Another example is Pb14As6S23, with a forbidden gap of 1.38 eV. For Nb21S8, the forbidden gap is zero.